Another example is magnesium molybdate, with a band gap of around 4.97 eV.

The band gap of La₅Ti₂AgS₅O₇ (2.2 eV) is narrower than that of Cu₂PHO₅ (3.2 eV).

The conduction band of LiH₃(SeO₃)₂ lies 4.9 eV above its valence band.